Gap
- CsHgNCl2O3: 3.1 eV
- ZrW2O8: 4.0 eV
- CsNdNb2O7: 3.64 eV
- SrGeOS2: 3.9 eV